| composition | value [Mn atoms per formula unit (x)], measured |
|---|---|
| AlFe (Pm-3m): Lowest Mn fraction x replacing Al in FeAl1-xMnx at which ferromagnetic order was found, in magnetization measurements from 85 to 300 K on alloys with x = 0.27 to 0.6. Samples with x of 0.35 or more are ferromagnetic; those with x of 0.31 or less are paramagnetic, with negative Curie-Weiss temperatures | 0.35 |